The band gap is 0 eV for NbNi2Sn, 0 eV for HfNb, 1.8 eV for Rb7NbAs4 and 0 eV for Nb3Ge.